Another example is Li2HfTeO6, with a gap of 3.98 eV.

The valence and conduction bands of Li2BaGeSe4 are separated by about 2.4 eV.

La3Ir4Sn13 has no gap: it is a metal.

$E_g$(La3LuSe6) = 1.26 eV.

La2NiO4 has a wider gap (4.0 eV) than KCuLa2S6 (2.4 eV).

For lanthanum sesquiselenide (La2Se3), $E_g$ = 2.3 eV.

It takes 8.7 eV to lift an electron across the gap of lanthanum orthophosphate.

It takes approximately 1.5 eV to lift an electron across the gap of LaZnAsO.

Lanthanum copper oxytelluride is known to have a gap of 2.31 eV.